$E_g$(NaH₃(SeO₃)₂) = 4.95 eV.

Ca₂Ge₇O₁₆ is known to have a band gap of around 5.5 eV.

MoH₂Te₂O₈ is a wide-gap material with a band gap of approximately 3.39 eV.

The valence and conduction bands of CBTi (CaBi₄Ti₄O₁₅) are separated by 3.36 eV.